Values from experiment

- Tl4CdI6 (P4/mnc, at an unstated temperature): optical gap (experimental) 2.8 eV
- Cu0.42Bi2Se3 (R-3m, doped, reflectance and ellipsometry, 295 K): optical gap (experimental) 0.6 eV
- K2Hg3(SnS4)2 (Aea2, at an unstated temperature): optical gap (experimental) 2.4 eV
- Cs2Hg3Se4 (Ibam, at an unstated temperature): optical gap (experimental) 2.1 eV
- CsPb2Cl0.93Br4.07 (I4/mcm, diffuse reflectance onset): optical gap (experimental) 3.9 eV
- WSe2 (P-6m2, film, 1 layer, micro-photoluminescence, 300 K): optical gap (experimental) 1.7 eV
- RbTiPO5 (Pna21, polarized transmission, along a): optical gap (experimental) 3.4 eV
- In2O3 (Ia-3, roughly, the onset of strong absorption, above a weak onset, at an unstated temperature): optical gap (experimental) 3.7 eV
- Mg(SbO3)2 (P42/mnm, the middle of three measurements from 3.86 to 4.3 eV, at an unstated temperature): optical gap (experimental) 4.0 eV
- TiBrO (Pmmn, roughly, between 4 and 300 K, by optical transmittance, on a single crystal): optical gap (experimental) 2.0 eV
- BaZnSO (Cmcm, give or take 0.3, at an unstated temperature, by diffuse-reflectance spectroscopy): optical gap (experimental) 3.9 eV
- Zn0.91Al0.09O (P63mc, doped, wurtzite, optical transmission, 300 K): optical gap (experimental) 3.7 eV
- Sn0.3Ge0.7O2 (P42/mnm, film): optical gap (experimental) 4.1 eV
- SnO2 (P42/mnm, nanostructure, tetragonal (rutile), UV-visible absorption): optical gap (experimental) 3.8 eV
- SnS1.2Se0.8 (P-3m1, piezoreflectance, 300 K): optical gap (experimental) 1.7 eV
- CdO (Fm-3m, film, UV-VIS absorption): optical gap (experimental) 2.6 eV
- MoSe1.8Te0.2 (P-6m2, 1 layer, photoluminescence peak): optical gap (experimental) 1.5 eV
- CrBr3 (R-3, photoluminescence, 1.6 K): optical gap (experimental) 1.5 eV
- ZrO2 (P21/c, powder, monoclinic, diffuse-reflectance UV/visible spectroscopy): optical gap (experimental) 5.0 eV
- Cs2Sn0.5Ti0.5Br6 (Fm-3m, vacancy-ordered double perovskite, cubic, optical absorption): optical gap (experimental) 1.8 eV
- Ca2CuO2Cl2 (I4/mmm, charge-transfer peak in steady-state reflectivity at room temperature): optical gap (experimental) 2.0 eV
- C14H8S2 (P21/c, powder, absorption edge in diffuse reflectance): optical gap (experimental) 3.2 eV
- Cd0.975Pb0.025O (Fm-3m, film, optical absorption): optical gap (experimental) 2.6 eV
- Cs2PtBr6 (Fm-3m, powder): optical gap (experimental) 1.9 eV
- C22F14 (P21/c, film, spectroscopic ellipsometry): optical gap (experimental) 1.8 eV
- Sn0.962Ta0.038O2 (P42/mnm, film, transmittance and reflectance): optical gap (experimental) 4.1 eV
- CsLiMoO4 (F-43m, optical absorption edge): optical gap (experimental) 4.2 eV
- ThSO (P4/nmm, at an unstated temperature, by optical absorption, on a single crystal): optical gap (experimental) 2.2 eV
- Li2SrGeS4 (I-42m, at an unstated temperature, from the absorption edge): optical gap (experimental) 3.8 eV
- AgBiO3 (R-3, taken as an indirect gap, at an unstated temperature, by diffuse reflectance, on nanoparticles): optical gap (experimental) 0.8 eV
- KSnAsS5 (Pbam, at an unstated temperature, by diffuse reflectance, on a powder): optical gap (experimental) 2.1 eV
- CdSnO3 (Pnma, at an unstated temperature): optical gap (experimental) 3.0 eV